Take the band gap of TeO₂ to be around 3.8 eV.

CsSc(SeO₃)₂ is an insulator whose band gap is approximately 5.2 eV.

What is the band gap of Bi₂Ti₄O₁₁? It is 3.24 eV.

It takes approximately 3.5 eV to lift an electron across the band gap of Sr₂Co(BO₃)₂.

Going from InOOH to LiNiPO₄, the band gap rises from 3.7 eV to 5.1 eV.

What is the band gap of Ba₃(VO₄)₂? It is 3.8 eV.

Cd₂GeO₄ exhibits a band gap of approximately 3.15 eV.

The valence and conduction bands of Ca₂Sb₂O₇ are separated by 4.02 eV.

The band gap in C₇H₈N₂O₂ amounts to around 2.49 eV.